| Crystal | Band gap (eV) |
|---|---|
| IrW₃ | 0 |
| TiIrSb | 2.4 |
| MoIr | 0 |
| UIr₃B₂ | 0 |
| Hg₃K | 0 |
| K₇NbAs₄ | 1.8 |